The gap of TlInS2 (2.2 eV) is narrower than that of La(OH)SO4 (5.18 eV). For BaFe2S3, E_g = 0.16 eV. BaPS3 is a wide-gap material whose gap is around 4.3 eV. The gap of K2Au2SnS4 (2.78 eV) is narrower than that of CsCdAuS2 (3.06 eV). CuPbAsS3 possesses a gap of about 1.33 eV. Another example is IrS2, with a gap of 0.9 eV. In2FeS3.6Se0.4 and Hg3AsS4Cl have gaps of 1.33 and 2.41 eV, respectively.